Measured properties

| formula | superconducting temperature [K], measured |
|---|---|
| Zr2Co (I4/mcm, by magnetic susceptibility, on a polycrystal) | 5.7 |
| HoNi2B2C (I4/mmm, by ac calorimetry, on a single crystal) | 8.04 |
| HoPdBi (F-43m, by ac susceptibility, on a single crystal) | 0.75 |
| RbOs2O6 (Fd-3m, by heat-relaxation calorimetry, on 21 small single crystals) | 6.28 |